Sr3Ti2O5F4 has a 3.51 eV band gap. The band gap of Ti2Rh is 0 eV, as it is metallic. Pb2TiOF(SeO3)2Cl is characterized by a band gap of around 3.34 eV. For Cs2TiI2Br4, the band gap is around 1.38 eV. Ti2Co has no band gap: it is a metal. Ti0.2Ta0.8S2 is metallic, so its band gap is 0 eV.